The accepted value for the band gap of Ga0.25Al0.75As is 2.0 eV.

Mn2Ga2S5 is a semiconductor with a band gap of 1.58 eV.

UGa3 has a band gap of 0 eV. It is a metal.

How wide is the band gap in TlGaSnSe4? It's around 1.95 eV.

CuAl0.5Ga0.5O2 is characterized by a band gap of 2.84 eV.

Consider Cu0.11Li0.89GaO2, which has a band gap of 3.0 eV.